| Crystal | Energy gap (eV) |
|---|---|
| CuGe2P3 | 0.9 |
| Mo4P3 | 0 |
| Te2P2O9 | 4.3 |
| CdSnP2 | 1.17 |